CaGdAlO4 exhibits a band gap of around 4.5 eV. For GdCrO3, the band gap is about 3.21 eV. GdSi2 is a metal (Eg = 0 eV). Y2GdSbO7 is a semiconductor whose band gap is 2.44 eV. For LaGdCuO4, Eg = 1.8 eV. Gd2SO2 is a wide-gap material with a band gap of 4.6 eV. Gd2CCl2 possesses a band gap of around 0.39 eV. Gd4Sb3 has a band gap of 0 eV. It is a metal. KGd(WO4)2 is characterized by a band gap of 4.3 eV. The conduction band of CsGdZnS3 lies approximately 3.7 eV above its valence band.